Take the band gap of BeGeN₂ to be 4.9 eV.

Ca₃Ir₄Ge₁₃ is metallic, so its band gap is 0 eV.

Take the band gap of Cu₂CdGeS₄ to be 2.05 eV.

For Ge₁₃Lu₃Ru₄, the band gap is zero.